Cu2BaGeSe4
Band gap: 1.88 eV

Cu2CdGeS3.2Se0.8
Band gap: 1.88 eV